Zn₃WN₄
Gap: 4.0 eV

As₃W₂
Gap: 0 eV